Laboratory data

formula	unit cell (measured)
Ti0.872Zr0.208Al0.92 (P4/mmm)	c = 4.106 Å
Na4FeO4 (P-1)	13.48 Å³ per atom
C28H26Si2 (P-1, 296 K)	a = 6.189 Å, b = 6.82 Å, c = 16.531 Å
C21H21NO (P1, 293 K)	9.64 Å³ per atom
K2ThMo3O12 (C2/c)	15.33 Å³ per atom
Sb (R-3m, powder, 298 K)	a = 4.31 Å, c = 11.279 Å
Mn2CoGa (F-43m, polycrystal)	a = 5.877 Å
CrP3H18C6S6O6 (C2/c, 296 K)	12.82 Å³ per atom
C42H60N2S2 (P-1, 160 K)	a = 5.661 Å, b = 11.898 Å, c = 28.47 Å
K2TeBr6 (P21/c)	33.61 Å³ per atom
Pr4Co2In0.985Ge4 (C2/m, 173 K)	a = 15.87 Å, b = 4.325 Å, c = 7.226 Å
C6S2N3F4 (C2/c, 90 K)	13.14 Å³ per atom
Ga3Pb5F19 (I4cm, 298 K)	a = 14.337 Å, c = 7.435 Å, 14.15 Å³ per atom
Ni3As2O8 (Cmce)	a = 5.943 Å, b = 11.263 Å, c = 8.164 Å, 10.51 Å³ per atom
DyHSe (P-6m2)	a = 3.835 Å
KH13C3O7 (P21/c, 301 K)	10.07 Å³ per atom
CrO2 (P42/mnm)	a = 4.421 Å, c = 2.917 Å, 9.50 Å³ per atom
Na8Ga4.94Si41.06 (Pm-3n, type-I clathrate, 300 K)	a = 10.302 Å
BaTb2CoO5 (Immm, polycrystal)	a = 3.756 Å, b = 5.825 Å, c = 11.557 Å
La0.54Y0.46H3 (Fm-3m)	a = 5.506 Å
RbFe(MoO4)2 (P-3m1)	a = 5.69 Å, c = 7.48 Å
SbH16C5N2Cl5O (P21/c, 273 K)	12.13 Å³ per atom
KCrO2 (R-3m)	a = 3.042 Å, c = 17.888 Å
CrSe (P63/mmc, NiAs-type)	c = 6.03 Å